According to lab measurements, MgO (Fm-3m, 77 K) has a unit cell of a = 4.203 Å, 9.28 Å³ per atom.
In the laboratory, MnAlNi2 (Fm-3m, powder) shows a unit cell of a = 5.818 Å.